K2ZnS2 has a 3.9 eV gap.

The gap of K is 0 eV, as it is metallic.